Sm has no band gap: it is a metal.

Consider Sm₄Se₃O₄, which has a band gap of around 1.9 eV.

SmPt₂Si₂ is a metallic conductor, and has no band gap.

How wide is the band gap in Sm₂Ti₂O₇? It's approximately 3.5 eV.